The band gap is 2.96 eV for Zn3V2TeO10 and 0 eV for V3Pt.